CaMg1.42Zn0.58N2's band gap is 2.8 eV. For ZnYb2S4, E_g = 2.5 eV. BaZnBi2 is a metal, with no band gap. The band gap is 1.9 eV in PrZnAsO, against 1.01 eV in Cu1.95Zn1.1Sn0.96Se4. The valence and conduction bands of Cu1.95Zn1.00Ge0.37Si0.64Se4 are separated by about 1.78 eV. LaZnAsO (E_g = 1.5 eV) is a semiconductor. For Cs2ZnGe3Te8, E_g = 1.07 eV. Zinc metal is a metal, with no band gap. The valence and conduction bands of Ca2ZnN2 are separated by approximately 1.6 eV.